With a band gap of 2.9 eV, Sr3Sc2Cu2Se2O5 is a semiconductor.

Consider Cu3ScS3, which has a band gap of 1.86 eV.

ScBr3 has a band gap of 3.5 eV.

The band gap of Al2Sc is 0 eV, as it is metallic.

The band gap of NiSc2 is 0 eV, as it is metallic.

For Sc3NiC4, the band gap is zero.

For Ba2ScTaO6, the band gap is 4.66 eV.

LaScO3's band gap is about 6.0 eV.

Another example is Sc2Se3, with a band gap of 2.13 eV.

It takes 3.94 eV to lift an electron across the band gap of ScV0.3P0.7O4.